| Material | E_g (eV) |
|---|---|
| ZrAl | 0 |
| YAl3(BO3)4 | 7.5 |
| AlAs | 2.16 |
| Be3Al2Si6O18 | 8.9 |
| Os4Al13 | 0 |
| CuAlBr2Cl2 | 4.39 |